The band gap of AgZnPS4 is 2.76 eV.

For ZnGaTe2, the band gap is 1.2 eV.

InGaZn9O12 has a 3.02 eV band gap.

Li0.5Zn0.5Ge1.5Ga0.5N3 has a band gap of approximately 3.27 eV.

Zn2NBr is known to have a band gap of 3.28 eV.

With a band gap of about 3.68 eV, Zn3Pb3TeV2O14 is a wide-gap material.